The bandgap of Ba3In2O5Cu2S0.5Se1.5 (1.44 eV) is narrower than that of Cu₂OSeO₃ (2.5 eV). The bandgap of LiCu₃TiTe₄ is about 1.34 eV. It takes around 2.21 eV to lift an electron across the bandgap of Cu₂MnGeS₄. Copper thiochromite is a metal (Eg = 0 eV). UCu₂Sn is a metal (Eg = 0 eV).